Measured properties

## MgB2 (P6/mmm, powder)
Measured results
bulk modulus: 151 GPa

## AgGaS2 (I-42d)
Measured results
bulk modulus: 72.2 GPa

## Ce (Fm-3m)
Measured results
bulk modulus: 21.5 GPa

## Ti (P6/mmm, polycrystal)
Measured results
bulk modulus: 111 GPa

## Zr0.942Y0.058O1.971 (P42/nmc, 99.7% dense)
Measured results
bulk modulus: 195 GPa

## Y0.992La0.008As0.994P0.006O4 (I41/a)
Measured results
bulk modulus: 149 GPa

## Mg0.4Fe0.6O (Fm-3m, NaCl-type cubic, 300 K)
Measured results
bulk modulus: 149 GPa

## MgGeO3 (R-3, ilmenite)
Measured results
bulk modulus: 195 GPa

## Mg0.215Fe0.762O (Fm-3m)
Measured results
bulk modulus: 148 GPa

## Fe4O5 (Cmcm, powder, high-pressure Fe4O5, 300 K)
Measured results
bulk modulus: 188 GPa

## AuAgTe4 (P2/c, low-pressure monoclinic P2/c, 300 K)
Measured results
bulk modulus: 41.1 GPa

## Sm2O3 (C2/m, polycrystal)
Measured results
bulk modulus: 125 GPa

## CsI (Pm-3m, 295 K)
Measured results
bulk modulus: 12.6 GPa

## YNi2B2C (I4/mmm, 77 K)
Measured results
bulk modulus: 201.6 GPa

## HgWO4 (C2/c, powder)
Measured results
bulk modulus: 72.7 GPa

## WC (P-6m2, powder)
Measured results
bulk modulus: 397 GPa

## CoV2O4 (Fd-3m, powder, cubic normal spinel, paramagnetic, 295 K)
Measured results
bulk modulus: 178.5 GPa

## Ti0.126Mo0.865C0.009 (Im-3m, 295 K)
Measured results
bulk modulus: 243 GPa

## NaCr(SiO3)2 (C2/c, with a fitted pressure derivative of 2.0, by high-pressure x-ray diffraction, on a single crystal)
Measured results
bulk modulus: 134 GPa

## KCoF3 (Pm-3m)
Measured results
bulk modulus: 79 GPa

## HfTiO4 (Pbcn, ceramic, columbite-type (alpha-PbO2), disordered cations, 300 K)
Measured results
bulk modulus: 147 GPa

## YbVO4 (I41/a, powder)
Measured results
bulk modulus: 159 GPa

## Sc2O3 (Ia-3)
Measured results
bulk modulus: 188 GPa

## Tb (P63/mmc)
Measured results
bulk modulus: 38.7 GPa